Values from experiment

As measured, CoAl0.4Fe1.6O4 (Fd-3m) is found to have a unit cell of a = 8.333 Å.
Hf3Fe(CuS4)2 (Fd-3m) was studied experimentally, and its unit cell equals a = 10.334 Å.
CdH3NO5 (Pbca) was studied experimentally, and its unit cell equals a = 6.917 Å, b = 13.864 Å, c = 8.708 Å, 10.44 Å³ per atom.
As measured, NbP2H20C4N4O9F (P-1, 293 K) is found to have a unit cell of 8.37 Å³ per atom.
FeAs2 (Pnnm) was studied experimentally, and its unit cell equals a = 5.3 Å, b = 5.984 Å, c = 2.882 Å, 15.23 Å³ per atom.
K3Mo2HCO13 (Pca21, 93 K) was studied experimentally, and its unit cell equals a = 11.147 Å, b = 5.985 Å, c = 16.32 Å, 13.61 Å³ per atom.
Zn2AsH9C6SO9 (P21/c, 293 K) was studied experimentally, and its unit cell equals 10.49 Å³ per atom.
As measured, K2TiH2O3F4 (P21/c) is found to have a unit cell of 13.24 Å³ per atom.
K2MoS4 (Pnma, 153 K) was studied experimentally, and its unit cell equals a = 9.32 Å, b = 6.843 Å, c = 12.081 Å, 27.52 Å³ per atom.
Ni(BO2)2 (C2/c) was studied experimentally, and its unit cell equals a = 9.246 Å, b = 5.523 Å, c = 4.429 Å.
As measured, Rb2EuGaSi4O12 (C2/c, 293 K) is found to have a unit cell of 15.45 Å³ per atom.
InCuSnS4 (Fd-3m) was studied experimentally, and its unit cell equals a = 10.495 Å.
As measured, H4C3O (C2/m, 100 K) is found to have a unit cell of 7.91 Å³ per atom.
As measured, Cs2VAgS4 (Fddd) is found to have a unit cell of a = 5.846 Å, b = 13.943 Å, c = 24.241 Å, 30.87 Å³ per atom.
H14C4N2Cl2O (C2/c, 296 K) was studied experimentally, and its unit cell equals 8.99 Å³ per atom.
As measured, Li3InAs2 (I41/acd) is found to have a unit cell of a = 12.388 Å, c = 24.659 Å.
As measured, GdTiGe (I4/mmm) is found to have a unit cell of a = 4.067 Å, c = 15.475 Å, 21.33 Å³ per atom.
YAlCu (P-62m) was studied experimentally, and its unit cell equals a = 7.033 Å, c = 4.023 Å.
As measured, TbBi2BrO4 (P4/mmm) is found to have a unit cell of a = 3.883 Å, c = 9.163 Å, 17.27 Å³ per atom.
As measured, C14H8Se2 (P21/c) is found to have a unit cell of a = 12.037 Å, b = 6.025 Å, c = 8.42 Å.
Ca3Co2O6 (R-3c) was studied experimentally, and its unit cell equals a = 9.079 Å, c = 10.381 Å.
As measured, CsPbCl3 (Pm-3m, film) is found to have a unit cell of a = 5.6 Å.
As measured, ReOF4 (C2/c) is found to have a unit cell of 14.83 Å³ per atom.
CrH9C6S6O3 (P21/c, 296 K) was studied experimentally, and its unit cell equals 14.43 Å³ per atom.
Nb0.969Cr2.031 (Fd-3m) was studied experimentally, and its unit cell equals a = 6.986 Å.
LiH4C3O5S (P-1, 295 K) was studied experimentally, and its unit cell equals 10.08 Å³ per atom.
As measured, Ca2MnWO6 (P21/c, powder, 10 K) is found to have a unit cell of a = 5.446 Å.
As measured, C6H13O5N15 (P-1, 140 K) is found to have a unit cell of 9.20 Å³ per atom.
Al6B5O15F3 (P63/m) was studied experimentally, and its unit cell equals a = 8.556 Å, c = 8.175 Å, 8.94 Å³ per atom.
As measured, SmAlGe (I41md, powder, LaPtSi-type tetragonal, 300 K) is found to have a unit cell of a = 4.193 Å, c = 14.573 Å.
As measured, Cs3GaAs2 (P21/c) is found to have a unit cell of a = 11.371 Å, b = 8.857 Å, c = 19.46 Å.
As measured, Nd3.90CoMg1.10 (F-43m) is found to have a unit cell of a = 13.902 Å.